Reported measurements

composition, source, melting point [K]
Np (Im-3m), measured, 910
Rb3LaBr6 (Fm-3m), measured, 940
LuCoC2 (Amm2), measured, 1970
C2H3N (P21/c), measured, 230
Gd2SO2 (P-3m1), measured, 2343
"Pr13Cd58 (P63/mmc, polycrystal)", measured, 1143
NdBr3 (Cmcm), measured, 955
ThN (Fm-3m), measured, 3093
LiOH (P4/nmm), measured, 746
TiCl4 (P21/c), measured, 249
ZnWO4 (P2/c), measured, 1489
VB2 (P6/mmm), measured, 3023